Experimental results

## TiSi2 (Fddd, powder): Linear modulus -a dP/da of the a axis (8.27 A) of C54 TiSi2 under hydrostatic pressure, the inverse of its linear compressibility (positive: the axis shortens under pressure)
Lab-measured results
value: 3.18 Mbar